Researchers measured Cr2Fe3Sb2C19O19 (P-1, 293 K) and found that its unit cell is 16.67 Å³ per atom.

Researchers measured Mn3B7IO13 (Pca21) and found that its unit cell is a = 8.76 Å, b = 8.694 Å, c = 12.347 Å, 9.79 Å³ per atom.

Researchers measured Hg2GeO4 (Fddd) and found that its unit cell is a = 6.603 Å, b = 10.596 Å, c = 11.485 Å.

When W0.942Nb0.058O2.971 (P4/nmm) is measured, the unit cell is a = 5.265 Å, c = 3.846 Å.

When SrNa2SiS4 (R3c, 296 K) is measured, the unit cell is c = 6.876 Å.

When SrLiBO3 (P21/c) is measured, the unit cell is a = 6.476 Å, b = 6.684 Å.

When ZrZn22 (Fd-3m) is measured, the unit cell is a = 14.103 Å, 15.24 Å³ per atom.

When Tb2Fe2Si2C (C2/m, powder, 295 K) is measured, the unit cell is a = 10.628 Å, b = 3.936 Å, c = 6.77 Å.

Researchers measured Na0.98Fe0.5Co0.5O2 (R-3m, O3-type layered, hexagonal setting, 300 K) and found that its unit cell is a = 2.947 Å, c = 15.938 Å.

When VCrNbMoTaB5 (Cmcm) is measured, the unit cell is a = 3.178 Å, b = 8.375 Å, c = 3.056 Å.

When TlNbF6 (R-3, powder) is measured, the unit cell is c = 7.853 Å.

When Nb3Os (Pm-3n) is measured, the unit cell is a = 5.121 Å, 16.79 Å³ per atom.

Researchers measured YbB4 (P4/mbm) and found that its unit cell is a = 7.064 Å, c = 3.989 Å.

Researchers measured Mg (P63/mmc) and found that its unit cell is a = 3.209 Å, c = 5.21 Å, 23.24 Å³ per atom.

Researchers measured CsHgBr3 (Pm-3m) and found that its unit cell is a = 5.77 Å, 38.42 Å³ per atom.

When PrB2C2 (P4/mbm) is measured, the unit cell is a = 5.385 Å, c = 3.817 Å, 11.07 Å³ per atom.

Researchers measured Pm2O3 (P-3m1) and found that its unit cell is a = 3.802 Å, c = 5.954 Å.

When Ca2BBrN2 (R-3m) is measured, the unit cell is a = 3.869 Å.

When CsSbF4 (Pbam) is measured, the unit cell is a = 9.566 Å, b = 15.804 Å, c = 6.36 Å, 20.03 Å³ per atom.

Researchers measured KBCF6 (P21/c) and found that its unit cell is 13.65 Å³ per atom.

When ThFe2SiC (Cmcm) is measured, the unit cell is a = 3.863 Å.

Researchers measured LaNi2(P0.75Ge0.25)2 (I4/mmm, ThCr2Si2-type body-centred tetragonal, 300 K) and found that its unit cell is a = 4.055 Å, c = 9.729 Å.

When ErPH5CO7 (P-1, 293 K) is measured, the unit cell is 10.39 Å³ per atom.

Researchers measured SmFe3B4O12 (R32, 293 K) and found that its unit cell is a = 9.566 Å, c = 7.591 Å, 10.03 Å³ per atom.

When C12H14Cl4N4O2Pt (P-1, 173 K) is measured, the unit cell is 11.25 Å³ per atom.

When Sm2Zr2O7 (Fd-3m, polycrystal, 295 K) is measured, the unit cell is a = 10.597 Å.

When H3C5BrO2 (P21/c, 173 K) is measured, the unit cell is 12.53 Å³ per atom.

Researchers measured Ba3SrSi8N8O8 (P1, 300 K) and found that its unit cell is 13.40 Å³ per atom.

When Cu0.95Co0.05MnSb (F-43m, half-Heusler C1b, 300 K) is measured, the unit cell is a = 6.096 Å.

Researchers measured LaCuSeO (P4/nmm) and found that its unit cell is a = 4.067 Å, c = 8.797 Å, 18.19 Å³ per atom.

When C5H9O3N3 (P-1, 293 K) is measured, the unit cell is 9.33 Å³ per atom.

When Ba0.938Ca0.062Si2 (Pnma, 295 K) is measured, the unit cell is a = 8.856 Å, b = 6.689 Å, c = 11.473 Å.